It takes 3.6 eV to lift an electron across the band gap of Na₂Nb₄O₁₁. For NaSnAsS₄, the band gap is about 2.17 eV. NaTaO₃ has a 4.0 eV band gap. $E_g$(Na₂MoO₄) = 4.57 eV. NaSbS₂ is a semiconductor with a band gap of approximately 1.73 eV. Na₂ZnSe₂ has a 2.9 eV band gap. The band gap of Na₂Zn₂S₃ is 3.6 eV. NaAl₁₁O₁₇ has a wider band gap (6.0 eV) than NaNbO₃ (3.4 eV). Another example is NaK₃Sn₃Se₈, with a band gap of around 2.2 eV.